CaSiN₂ (orthorhombic) exhibits a bandgap of 4.16 eV.

Consider dicalcium magnesium disilicate (Ca₂MgSi₂O₇), which has a bandgap of around 7.0 eV.

CaPd₂As₂ is a metal, with no bandgap.

What is the bandgap of CaTl₃? It has none, as it is a metal.